The conduction band of Eu₃InP₃ lies approximately 0.5 eV above its valence band.

Ga0.6In0.4As has a wider bandgap (0.9 eV) than InAs0.76P0.24 (0.61 eV).

For AgIn₅Te₈ (alloy), E_g = 0.99 eV.